Another example is ZnSc2S4, with a band gap of 2.1 eV.

Sr2ZnCu2(SeO)2 is a semiconductor. Its band gap is 2.16 eV.

The band gap in K2Mg0.5Zn2.5Se4 amounts to around 3.06 eV.

The accepted value for the band gap of Cd0.9482Zn0.0518Te is 1.54 eV.